Band gap
- BiCuTeO: 0.4 eV
- CuRhO2: 1.9 eV